BiRhO₃ is characterized by a band gap of around 1.3 eV. GdFe₂BiO₆ (E_g = 1.8 eV) is a semiconductor.